Reported measurements

Ca3GeO (Pm-3m) | measured | unit cell a = 4.73 Å, 21.1 Å³ per atom
CdAu2F8 (P4/mcc) | measured | unit cell a = 5.75 Å, c = 10.35 Å, 15.6 Å³ per atom
NaH5SO4 (P21/c) | measured | unit cell 10.6 Å³ per atom
Cs2Au2I6 (I4/mmm, tetragonal distorted perovskite, 298 K) | measured | unit cell a = 8.28 Å, c = 12.08 Å